| composition | value [degC], experimental |
|---|---|
| VO2 (P42/mnm, nanostructure): Temperature of the structural (metal-insulator) transition between rutile VO2, stable above it, and the V-V dimerised monoclinic M1 phase, with no Zr (undoped reference of a Zr-doped series) | 68.6 |
| LuTaO4 (P2/c, powder): Firing temperature at which LuTaO4 powder is found partly converted from the M' form (P2/c) to the M fergusonite form (C2/c); powder fired at 1740 degC is wholly M' and powder fired at 1840 degC is wholly M (a preparation temperature, not an equilibrium transition temperature) | 1800 |
| BaTiO3 (Amm2, powder): Temperature of the ferroelectric rhombohedral to ferroelectric orthorhombic (Amm2) transition with 45% of Ba replaced by Sr; lower than the -80 degC of undoped BaTiO3 in the same study | -110 |
| BaTiO3 (Pm-3m, polycrystal): Ferroelectric ordering temperature (diffuse transition from cubic paraelectric to rhombohedral, permittivity maximum on cooling) of BaTiO3 with 15% of the Ti replaced by Sn | 13 |